Measured properties

LiF (Fm-3m, 295 K): Logarithmic derivative of the thermal conductivity with respect to density, (d ln kappa / d ln rho) at room temperature, over compression from 0 to 36 GPa (positive means that the conductivity rises as the crystal is compressed) by measurement -> value 3.8 1
NaCl (Fm-3m, powder, B1 rock salt, 300 K): first pressure derivative of isothermal bulk modulus at 0 GPa, fourth-order Birch-Murnaghan, KT0 fixed at 23.7 GPa by measurement -> value 5.14 1
Mg14Si5O24 (Pbam, anhydrous phase B): B0 prime, earlier experiment by measurement -> value 5.5 1
Au (Fm-3m): Exponent c of Simon's equation, P = a[(Tm/T0)^c - 1], fitted to gold's melting curve measured from 0 to 70 kbar (uncertainty 0.1); c above 1 means that the melting point rises ever more slowly as pressure increases by measurement -> value 2.2 1
BaSnO3 (Pm-3m): Pressure derivative of the bulk modulus, B0' = dB/dP, of cubic BaSnO3 under pressure up to 15 GPa (positive means it stiffens on compression; Murnaghan fit with B0 = 178.39 GPa; uncertainty 0.56) by measurement -> value 4.68 1
Al2O3 (R-3c, polycrystal, 295 K): Pressure derivative dK/dP of the bulk modulus at zero pressure and room temperature, from sound speeds up to 10 GPa (K0 = 245 GPa); positive means stiffening under pressure by measurement -> value 4.5 1
Cr (Im-3m, powder, 295 K): Pressure derivative of the bulk modulus, K0' = dK/dP at zero pressure (positive: stiffens under compression), from a third-order Birch-Murnaghan fit to the room-temperature volume of bcc Cr from 0 to 131 GPa (fitted with K0 = 185 GPa) by measurement -> value 4.74 1
La0.5Ca0.5MnO3 (Pnma, orthorhombic perovskite, 300 K): B' of Pnma phase by measurement -> value 5.7 1